Reported measurements

compound & method & highest zone-centre phonon [cm⁻¹] \\
\hline
InAs0.91Sb0.09 (F-43m, zincblende alloy, 300 K) & experiment & 215.5 \\
Bi2Te2Se (R-3m, 4 K) & experiment & 154.7 \\